What is the band gap of Cu3Au? It has none, as it is a metal.

PrAu2Si2 is a metallic conductor, and has no band gap.

AlAu4 is a metal ($E_g$ = 0 eV).

ScAu has a band gap of 0 eV. It is a metal.